Table 7. Band gap of some solids
Material	$E_g$ (eV)
LaIrSi3	0
Zr2Ru3Si4	0
vanadium disilicide (VSi2)	0
rhenium monosilicide (ReSi)	0
Ba0.35Sr0.65Si2	1.15
Sr2SiS4	4.35